The gap is 1.68 eV in Y2NiMnO6, against 0.45 eV in Mn2O3. With a gap of 2.41 eV, Rb2MnP2Se6 is a semiconductor. With a gap of around 2.5 eV, MnSe is a semiconductor.